CdS (P63mc, film) by measurement -> refractive index 2.3